| compound | unit cell, measured |
|---|---|
| C12H10Cl2N4Pb (P-1, 100 K) | 12.64 Å³ per atom |
| Ca0.9Zr0.9Dy0.2Ti2O7 (C2/c, zirconolite-2M) | a = 12.479 Å, b = 7.281 Å, c = 11.374 Å |
| Al0.91Sc0.09N (P63mc, film) | c = 4.983 Å |
| FeGe (P6/mmm) | a = 5.002 Å, c = 4.055 Å |